Table 2. Gap of some solids
Material	E_g (eV)
K₈Na₃Tl₁₃	0
thallium selenoiodide (Tl₆SeI₄)	1.86
TlSbSe₂	0.82
Tl₄PbSe₃	0.34
Tl₂Au₄S₃	1.63
Tl₂Sn(AsS₃)₂	1.68
HgTlS₂	1.28
ScTlS₂	1.51
Tl₂CdGeSe₄	1.71
TlFeSe₂	0.68